Task: give the experimental result for Ni (Fm-3m, at 300 K).
Answer: linear thermal expansion coefficient 13 10⁻⁶/K

Q: What linear thermal expansion coefficient has been measured for Na0.99FeO2 (R-3m, powder, O3-type layered, along c, 300 K)?
A: 16.3 10⁻⁶/K.

Q: What linear thermal expansion coefficient has been measured for YbGaGe (P63/mmc, roughly, at room temperature, by powder diffraction)?
A: 15.33 10⁻⁶/K.

Q: What linear thermal expansion coefficient has been measured for Ni2TiSn (Fm-3m, cubic full Heusler, 295 K)?
A: 13.3 10⁻⁶/K.